Ge10Rh4Y5 has no band gap: it is a metal. The conduction band of Y3Si5N9O lies 4.0 eV above its valence band. YVO4 is a wide-gap material. Its band gap is 3.7 eV. Eg(Y3GaO6) = 5.49 eV. Mg2YVO6 (Eg = 2.9 eV) is a semiconductor. The band gap of Y2C is 0 eV, as it is metallic.